In the laboratory, Fe2Mo3O8 (P63mc, 5 K) shows a highest zone-centre phonon of 782 cm⁻¹.